silicon diphosphide
Band gap: 2.0 eV

Mg2Ge0.4Si0.6
Band gap: 0.75 eV